Energy gap
- Ca5In2Sb6: 0.64 eV
- InAs0.4Sb0.6: 0.1 eV
- PrAg2In: 0 eV
- LiBa2InS4: 3.05 eV
- Cu0.68Ag0.3InTe2: 0.9 eV
- UPdIn: 0 eV
- InMg3: 0 eV
- Ga0.75In0.25Sb: 0.5 eV
- InI3 (P21/c): 2.71 eV
- indium trifluoride (InF3): 8.2 eV